CsSnCl0.3Br2.7 is known to have a band gap of 1.87 eV.

UCoSn is metallic, so its band gap is 0 eV.